Table 9. Band-gap energy of some solids
Material	Eg (eV)
Rh4Sc5Si10	0
ZnSc2S2.8Se1.2	1.83
ScCuCa0.05O2	3.93
MgSrSnSe4	1.8
thallium arsenic selenide	1.3
Ba2ZnCu2(SeO)2	2.22